Values from experiment

In the laboratory, NaV2O5 (Pmmn, along a) shows a static permittivity of 10.2.
According to lab measurements, SnO2 (P42/mnm, along c) has a static permittivity of 9.86.
In the laboratory, TiO2 (I41/amd, in the basal plane) shows a static permittivity of 45.1.
In the laboratory, La2Ti2O7 (P21, along c, 295 K) shows a static permittivity of 42.
According to lab measurements, AlN (P63mc, along c) has a static permittivity of 9.32.
In the laboratory, LaNbO4 (C2/c, powder) shows a static permittivity of 19.3.
In the laboratory, Y2MnCoO6 (P21/c, polycrystal) shows a static permittivity of 16.
In the laboratory, Sr2Ti(SiO4)2 (P4bm, powder) shows a static permittivity of 14.
According to lab measurements, SrLa2Al2O7 (I4/mmm) has a static permittivity of 18.8.
According to lab measurements, CsPbBr3 (Pnma) has a static permittivity of 20.5.
In the laboratory, YF3 (Pnma, along b, 295 K) shows a static permittivity of 9.723.
According to lab measurements, Sr2TiO4 (I4/mmm, film, Ruddlesden-Popper n=1, in the basal plane, 295 K) has a static permittivity of 42.1.
In the laboratory, AgBiMoWO8 (I41/a) shows a static permittivity of 26.3.
In the laboratory, Sr2Cu(ClO)2 (I4/mmm) shows a static permittivity of 8.3.
In the laboratory, Sr5Ta3.25Nb0.75O15 (P-3m1) shows a static permittivity of 34.3.
According to lab measurements, BiB3O6 (C2, alpha, monoclinic, along b, 300 K) has a static permittivity of 8.4.